Thallium monochloride is a wide-gap material whose band gap is 3.2 eV.

HgTlS₂ is a semiconductor. Its band gap is 1.28 eV.

Tl₂Sn(AsS₃)₂ (Eg = 1.68 eV) is a semiconductor.

CdTl₂Se₄'s band gap is approximately 0.84 eV.